The valence and conduction bands of NaSb₃F₁₀ are separated by around 5.0 eV.

The valence and conduction bands of Al0.4Ga0.6Sb are separated by approximately 1.16 eV.

With an energy gap of 0.22 eV, MgTi(NiSb)₂ is a narrow-gap material.

Consider Sb₂Os, which has an energy gap of 0.2 eV.

NaSbS₂ has a 1.73 eV energy gap.

Take the energy gap of CdGa₄Sb₄Te to be 0.8 eV.